With a bandgap of 0.24 eV, PuS is a narrow-gap material. Take the bandgap of K3Ta2S11 to be 2.21 eV. PtS is a semiconductor. Its bandgap is about 0.64 eV. Consider Pb2P2S6, which has a bandgap of around 2.57 eV. Take the bandgap of Cu2ZnSnS1.84Se2.16 to be 1.27 eV. With a bandgap of 2.2 eV, Al2Ag2Bi2S3Cl8 is a semiconductor.